The forbidden gap is 2.17 eV in BaHfN2, against 1.5 eV in CuTaN2.

The forbidden gap of Ba3N is 0 eV, as it is metallic.

SrTiN2 is known to have a forbidden gap of 1.63 eV.

Cu(NCS)2 exhibits a forbidden gap of around 1.3 eV.

(NH4)2PtI6 is a semiconductor with a forbidden gap of 1.36 eV.

The forbidden gap in CuN3 amounts to 4.17 eV.

BN (hexagonal) has a wider forbidden gap (5.96 eV) than Ca2BN2Cl (3.99 eV).

ZnGeGaN3 exhibits a forbidden gap of about 3.03 eV.